BiTaO4 (E_g = 2.7 eV) is a semiconductor.

The valence and conduction bands of Sm2CuO4 are separated by about 1.2 eV.

BaZn(TeO3)Cl2 is a wide-gap material whose forbidden gap is about 4.48 eV.

The forbidden gap of Cu(OH)Cl is 2.4 eV.